| Compound | E_g (eV) |
|---|---|
| PbSe0.5Te0.5 | 0.3 |
| CuTe2Br | 1.2 |